The bandgap in MgTi(NiSb)₂ amounts to around 0.22 eV.

The bandgap in Gd₂InSbO₇ amounts to around 2.9 eV.

Zr₅Sb₃ has a bandgap of 0 eV. It is a metal.

The accepted value for the bandgap of GST225 is 0.5 eV.

Diantimony tritelluride (Sb₂Te₃) possesses a bandgap of about 0.3 eV.

$E_g$(Sn2SbS1.8Se0.2I3) = 1.6 eV.

$E_g$(RbSb) = 0.88 eV.

TmNiSb has a bandgap of around 0.26 eV.

The accepted value for the bandgap of Mg3Sb1.2Bi0.8 is 0.24 eV.

Strontium pyroantimonate's bandgap is approximately 4.0 eV.